| Material | Band gap (eV) |
|---|---|
| Sb0.4Bi0.6SeI | 1.34 |
| caesium iodide | 6.2 |
| SnI₂(O₃F)₂ | 4.08 |
| cesium hexaiodotitanate (Cs₂TiI₆) | 1.02 |
| iodine | 1.3 |
| lanthanum oxide iodide (LaOI) | 4.82 |